Forbidden gap
- UFe₂Ge₂: 0 eV
- CoU₆: 0 eV
- AlNiU: 0 eV
- U₃Bi₄Ni₃: 0.1 eV